NaLa(WO4)2
Energy gap: 4.07 eV

Na2In2GeS6
Energy gap: 3.17 eV

Na6Cd7S10
Energy gap: 2.62 eV

Na2Ga2GeS6
Energy gap: 3.29 eV